| Material | Eg (eV) |
|---|---|
| Pd₃Sn₂ | 0 |
| Cs₂SnAs₂Se₉ | 1.45 |
| Cs2SnCl2.68Br3.32 | 3.55 |
| YbCdSn | 0 |